Ba1.25Sr0.75ZnWO6 is a wide-gap material. Its gap is 3.34 eV.

The valence and conduction bands of Sr₃SiO are separated by 0.84 eV.